Sr₂ZnO₂Cl₂ (E_g = 3.66 eV) is a wide-gap material.

Another example is SrBiClO₂, with a band gap of about 3.5 eV.